| Compound | Bandgap (eV) |
|---|---|
| SnSe0.9Te0.1 | 0.76 |
| Cs2SnCl5.77Br0.23 | 4.63 |
| Ag₂MnSnS₄ | 2.0 |
| Ca₃Rh₄Sn₁₃ | 0 |
| CdSnAs₂ | 0.26 |
| K₂CdSnS₄ | 2.2 |
| Tl₄Sn₅S₁₂ | 1.51 |
| ErMn₆Sn₆ | 0 |
| Ca₂Sn | 0.9 |
| SnBr₂ | 3.4 |